KCeSiS₄ is a semiconductor. Its band gap is 2.68 eV. Ce₂IrIn₈ is a metal, with no band gap. Ce₂Ge₅Rh₃ is a metallic conductor, and has no band gap. CeCd₃P₃ has a 0.75 eV band gap. The conduction band of CeSbSe₂O lies 0.6 eV above its valence band. Ce₂Zn₁₇ has no band gap: it is a metal. CeRhGe₃ has no band gap: it is a metal. Cerium dicarbide (CeC₂) is a metal ($E_g$ = 0 eV). CeRuSi₃ is a metallic conductor, and has no band gap. CeRhSn is a metal ($E_g$ = 0 eV).